What is the band gap of SrIrO3? It has none, as it is a metal. BaCoSO is a semiconductor whose band gap is about 1.3 eV. It takes 4.0 eV to lift an electron across the band gap of baria. How wide is the band gap in Sr3Sc2Cu2Se2O5? It's 2.9 eV. E_g(CH4N2O) = 6.18 eV. Strontium monoxide (SrO) is an insulator whose band gap is 5.8 eV.